Pb0.97Ge0.03Se
Energy gap: 0.25 eV

Ge0.946Sn0.054
Energy gap: 0.61 eV